Some typical values of the bandgap are 2.26 eV for Pb3.0SBr1.2I2.8, 2.14 eV for Pb3O4, 2.48 eV for PbSbO2I, 3.91 eV for CsPb2Cl1.77Br3.23, 2.57 eV for Pb2P2S6 and 0.28 eV for Pb0.94Ge0.06Se.